Table 6. Forbidden gap of some solids
Material	Eg (eV)
Al2(FeSi)3	0.18
PbFe2Te4	0.55
CeFeGe3	0
FeTe2	0.92
Fe3C	0
Fe2As	0
FeSe2	0.9
TlFeSe2	0.68
CeFe2Al10	0.06
CaFeOS	1.43